Band gap
- CdGa2Se4: 2.43 eV
- Cu0.68Ga0.64Ge0.35S2: 2.3 eV
- Ga0.2In1.8Se3: 1.98 eV
- BaGa2GeSe6: 2.22 eV
- InGaZnO4: 3.5 eV
- Li0.2Zn0.8Ge1.2Ga0.8N3: 3.16 eV
- Dy4GaSbS9: 2.58 eV
- RuGa2: 0.42 eV
- Ga1.4In0.6O3: 3.98 eV
- Li0.8Zn0.2Ge1.8Ga0.2N3: 3.54 eV